The valence and conduction bands of CsF are separated by 9.9 eV.

CsPb₂Cl₅ is a wide-gap material whose band gap is 4.27 eV.